Bandgap
- SrNdCuS₃: 1.94 eV
- Cu₆Si₆O₂₄H₁₂: 3.8 eV